CuPb13Sb7S24 is known to have a bandgap of 1.44 eV. The conduction band of Ga4Pb4GeS12 lies 2.35 eV above its valence band. Cu3YS3 possesses a bandgap of 1.78 eV. PrMo6S8 is metallic, so its bandgap is 0 eV. BaHf0.64Zr0.36S3 is a semiconductor with a bandgap of 1.96 eV. VS4 possesses a bandgap of about 1.0 eV.